BaBiClO2
Band gap: 3.71 eV

bismuth thioiodide
Band gap: 1.63 eV